The accepted value for the band gap of GeS0.63Se0.37 is 1.42 eV.

The band gap in Rb3Ta2AsS11 amounts to around 2.21 eV.

La2S3 is a semiconductor with a band gap of 2.8 eV.

For CsGdZnS3, E_g = 3.7 eV.

SbSI is characterized by a band gap of about 1.84 eV.

The conduction band of CaGa2S4 lies around 4.2 eV above its valence band.

Zn0.07Cd0.93S is a semiconductor with a band gap of 2.5 eV.

For MgY6Si2S14, E_g = 2.26 eV.

It takes 0.9 eV to lift an electron across the band gap of IrS2.

FeAsS has a 0.78 eV band gap.